Experimental results

Q: What band gap has been measured for Zn0.94Cu0.06In2S4 (P63mc, nanostructure, UV-vis diffuse reflectance)?
A: 1.81 eV.